For AgNb0.35Ta0.65O3, Eg = 3.0 eV.

Consider Pb2NbO2(SeO3)2Cl, which has a bandgap of 3.67 eV.

Consider Pb5(VO4)3Cl, which has a bandgap of 2.99 eV.

The valence and conduction bands of YPO4 are separated by 8.1 eV.

What is the bandgap of Dy4O4Se3? It is about 1.32 eV.

The valence and conduction bands of Na2CaV4O12 are separated by 2.92 eV.

The bandgap of SrSnO3 (4.16 eV) is narrower than that of Ca5(PO4)2(SiO4) (5.16 eV).

The conduction band of Eu2O3 lies 4.3 eV above its valence band.

Eg(BiB2O4F) = 4.43 eV.